Reported measurements

composition & method & unit cell \\
\hline
BaIrO3 (C2/m, 9-layer polytype, 90 K) & experiment & a = 9.993 Å, b = 5.735 Å, c = 15.238 Å \\
Ba3Sc1.5In0.5Cu2S2O5 (I4/mmm) & experiment & c = 27.218 Å \\
Rh3In2S2 (R-3m, 293 K) & experiment & a = 5.588 Å \\
UReB3 (P63/mmc) & experiment & a = 5.083 Å, c = 5.095 Å, 11.40 Å³ per atom \\
Mn3Ir0.6Co0.4Si (P213, 295 K) & experiment & a = 6.411 Å \\
LiNb6Cl19 (Pmma) & experiment & a = 28.145 Å, b = 6.784 Å, c = 6.414 Å, 23.55 Å³ per atom \\
HgS (P3121) & experiment & a = 4.145 Å, c = 9.496 Å \\
H2C2O (P-1, 154 K) & experiment & 10.54 Å³ per atom \\
B5H7S (P21/c, 150 K) & experiment & 10.33 Å³ per atom \\
Sr2YbRuO6 (P21/c, powder, 100 K) & experiment & b = 5.737 Å \\
Ba0.5Sr0.5SnF4 (P4/nmm, 298 K) & experiment & a = 4.269 Å, c = 11.41 Å \\
CuIn0.95Zn0.05Se2 (I-42d, nanostructure) & experiment & a = 5.784 Å, c = 11.571 Å \\
Fe7C3 (Pnma) & experiment & a = 4.537 Å, b = 6.892 Å, c = 11.913 Å, 9.31 Å³ per atom \\
NaAlP2O7 (P21/c) & experiment & 10.93 Å³ per atom \\
CsBr (Pm-3m, 298 K) & experiment & a = 4.3 Å \\
BaCa(CO3)2 (P21/m, barytocalcite, monoclinic, 293 K) & experiment & a = 6.55 Å, b = 5.244 Å, c = 8.109 Å \\
HfAl0.82Zn2.18 (Pm-3m) & experiment & a = 4.036 Å \\
Hf3Zr(SiO4)4 (I41/amd) & experiment & a = 6.581 Å, c = 5.97 Å \\
C5H10O2N10 (P-1, 100 K) & experiment & 10.41 Å³ per atom \\
Ti (P63/mmc) & experiment & a = 2.957 Å \\
Ba3(CrO4)2 (R-3m, powder, 298 K) & experiment & a = 5.741 Å, c = 21.389 Å \\
Dy6UO12 (R-3, powder, 295 K) & experiment & a = 9.975 Å, c = 9.437 Å \\
NiS (R3m) & experiment & a = 9.476 Å, c = 3.148 Å, 13.60 Å³ per atom \\
LaMnO3 (Pnma, 298 K) & experiment & a = 5.747 Å, b = 7.693 Å, c = 5.537 Å, 12.24 Å³ per atom \\